Li2PdO3 is characterized by a band gap of approximately 2.29 eV. Eu2SiO4 has a 2.5 eV band gap. With a band gap of 1.75 eV, Sr2PbO4 is a semiconductor. For V2O3, the band gap is approximately 0.6 eV. Lu2SO2 is a wide-gap material whose band gap is around 4.48 eV. The band gap of Sr2ZnCu2(SeO)2 is around 2.16 eV. The band gap is 3.64 eV in CsNdNb2O7, against 3.21 eV in LaCrO3. Ge(SeO3)2 is an insulator whose band gap is 5.27 eV. Consider Bi2Zr2O7, which has a band gap of 2.27 eV.